With a band gap of about 1.2 eV, antimony triselenide is a semiconductor.

Bi2Te2Se is a narrow-gap material. Its band gap is about 0.3 eV.

The valence and conduction bands of CuBi(PSe3)2 are separated by around 1.2 eV.

The conduction band of KAgPSe3 lies around 2.39 eV above its valence band.

Going from Cs2ZnSn3Se8 to Cd0.56Mg0.44Se, the band gap rises from 2.12 eV to 2.7 eV.

What is the band gap of NaInS0.5Se1.5? It is 2.48 eV.

$E_g$(CsHfCuSe3) = 1.2 eV.

Dy4Ti(SeO)4 is characterized by a band gap of approximately 0.31 eV.

The conduction band of BaFe2Se3 lies around 0.25 eV above its valence band.